In the laboratory, YB2Pd2C (I4/mmm) shows a unit cell of a = 3.76 Å.

In the laboratory, NH4N3 (Pmna) shows a unit cell of c = 8.674 Å.

According to lab measurements, TbCo2Ge2 (I4/mmm) has a unit cell of a = 3.979 Å, c = 10.099 Å, 15.99 Å³ per atom.

In the laboratory, CuH8C6IN2 (P21/c, 298 K) shows a unit cell of 11.53 Å³ per atom.

According to lab measurements, GeBr2 (P21/c) has a unit cell of 30.49 Å³ per atom.

In the laboratory, Mn2Nb2Zn2O9 (P3c1) shows a unit cell of a = 5.262 Å, c = 14.342 Å, 11.46 Å³ per atom.

According to lab measurements, CaRbFe4As4 (P4/mmm) has a unit cell of a = 3.876 Å, c = 13.104 Å.

In the laboratory, Ca0.3Sr0.7TiGeO5 (P21/c, 298 K) shows a unit cell of b = 9.013 Å.

According to lab measurements, YCrO3 (Pnma, powder, orthorhombic perovskite, Pmnb setting, 321 K) has a unit cell of a = 7.533 Å, b = 5.521 Å, c = 5.242 Å.

According to lab measurements, VTe2 (P-3m1, film, 15.7 nm) has a unit cell of c = 6.58 Å.

According to lab measurements, PH9C5N2O4 (P21, 120 K) has a unit cell of 9.61 Å³ per atom.

According to lab measurements, Mn5Si0.8P0.2B2 (I4/mcm, 295 K) has a unit cell of a = 5.599 Å, c = 10.449 Å.

In the laboratory, LaFeO3 (Pnma, powder, orthorhombic perovskite, Pnma setting, 300 K) shows a unit cell of a = 5.566 Å, b = 7.854 Å, c = 5.555 Å.

According to lab measurements, Li2CdGeS4 (Pmn21, 295 K) has a unit cell of a = 7.737 Å, b = 6.85 Å, c = 6.369 Å.

In the laboratory, CsAgUS3 (Cmcm, 153 K) shows a unit cell of c = 10.505 Å.

In the laboratory, C7H7NO2 (Pc, 296 K) shows a unit cell of 9.04 Å³ per atom.